KBa2SnS4Cl exhibits a bandgap of 2.3 eV.

CsTl0.9Cl3 and KZn2BO3Cl2 have bandgaps of 2.5 and 6.39 eV, respectively.

Pb2NbO2(SeO3)2Cl is a wide-gap material whose bandgap is 3.67 eV.

Take the bandgap of potassium tetrachloropalladate(II) to be 1.83 eV.

RbPb2Cl5 is a wide-gap material. Its bandgap is approximately 4.83 eV.